The energy gap of As0.41P0.59 is about 0.19 eV. The energy gap of tantalum phosphide is 0 eV, as it is metallic. Zirconium ruthenium phosphide (ZrRuP) is metallic, so its energy gap is 0 eV. Consider trinickel bis(orthophosphate) (Ni₃(PO₄)₂), which has an energy gap of 4.74 eV.